Laboratory data

formula, source, magnetic order
"Eu2In (Pnma, ceramic, orthorhombic Co2Si-type, 5 K)", experimental, ferromagnetic
SrMnO3 (P63/mmc), experimental, antiferromagnetic
YbAl2 (Fd-3m), experimental, none
"NpSi2Ru2 (I4/mmm, of the Np moments, in an incommensurate modulation along c, by neutron diffraction, on a single crystal, at low temperature, for Np)", experimental, antiferromagnetic